$E_g$(lithium barium fluoride) = 9.8 eV.

The gap is 3.66 eV in Li2BaGeS4, against 1.06 eV in LiAsSe2.

The valence and conduction bands of lithium manganese(III,IV) oxide are separated by about 1.2 eV.